Measurements on YB4Ru4 (I41/acd) yield a superconducting temperature of 1.4 K.
Measurements on TaSe2 (R3m, where the resistance reaches zero, by electrical resistivity, on a single crystal) yield a superconducting temperature of 2.65 K.
By experiment, one obtains for Ba4Y2Cu6O13 (Pmmm, by magnetisation, on a single crystal) a superconducting temperature of 57.5 K.
Measurements on Ti3Ir (Pm-3n, by magnetisation, on a polycrystal) yield a superconducting temperature of 4.3 K.
By experiment, one obtains for LaOs4P12 (Im-3) a superconducting temperature of 1.8 K.
By experiment, one obtains for TaSi2 (P6422, on a single crystal) a superconducting temperature of 0.35 K.
Measurements on Ba2Y(CuO2)4 (Cmmm, from the diamagnetic onset, on a polycrystal) yield a superconducting temperature of 81.2 K.
By experiment, one obtains for URhGe (Pnma, roughly, by electrical resistivity, on a single crystal) a superconducting temperature of 0.25 K.
By experiment, one obtains for ThIr (Cmcm) a superconducting temperature of 0.37 K.
Measurements on Sc6OsTe2 (P-62m, roughly) yield a superconducting temperature of 2 K.
Measurements on MoN (P63mc, by magnetic susceptibility, on a powder) yield a superconducting temperature of 13.8 K.
Measurements on CeIr3 (R-3m, from the heat capacity, on a polycrystal) yield a superconducting temperature of 3.1 K.
By experiment, one obtains for Nb2AlC (P63/mmc, roughly) a superconducting temperature of 0.44 K.
By experiment, one obtains for BaPtSi3 (I4mm, on a polycrystal) a superconducting temperature of 2.25 K.
By experiment, one obtains for V3Ge (Pm-3n) a superconducting temperature of 6 K.
By experiment, one obtains for Ti (P63/mmc) a superconducting temperature of 0.39 K.
Measurements on Nb3Sb (Pm-3n) yield a superconducting temperature of 0.2 K.
By experiment, one obtains for SrPd2P2 (I4/mmm, by heat capacity, on a single crystal) a superconducting temperature of 0.7 K.
By experiment, one obtains for FeS (P4/nmm, by electrical resistivity, on a single crystal) a superconducting temperature of 4.6 K.
By experiment, one obtains for Mo5SiB2 (I4/mcm) a superconducting temperature of 5.8 K.
By experiment, one obtains for LaFePO (P4/nmm, perhaps with a few percent of oxygen vacancies, by heat capacity, on a single crystal) a superconducting temperature of 5.8 K.
Measurements on Te2Pd (P-3m1, by heat capacity, on a single crystal) yield a superconducting temperature of 1.72 K.
By experiment, one obtains for TaPbS2 (P63/mmc, on a single crystal) a superconducting temperature of 2.6 K.
Measurements on La3Pt4 (R-3, at the onset of shielding, by AC susceptibility, on a polycrystal) yield a superconducting temperature of 0.51 K.
Measurements on ScS (Fm-3m, by specific heat, on a polycrystal) yield a superconducting temperature of 4.8 K.
By experiment, one obtains for B2RuY (Pnma, roughly, by magnetic susceptibility, on a polycrystal) a superconducting temperature of 7.8 K.
Measurements on ThB6 (Pm-3m) yield a superconducting temperature of 0.74 K.
Measurements on Pd17Se15 (Pm-3m, by electrical resistivity, on a polycrystal) yield a superconducting temperature of 2.2 K.
By experiment, one obtains for Zr5Sb3 (P63/mcm, by magnetic susceptibility, on a polycrystal) a superconducting temperature of 2.3 K.
Measurements on ThNi2B2C (I4/mmm) yield a superconducting temperature of 8 K.
By experiment, one obtains for Zr3Au (Pm-3n) a superconducting temperature of 0.92 K.
Measurements on Mo6S8Tl (R-3) yield a superconducting temperature of 8.7 K.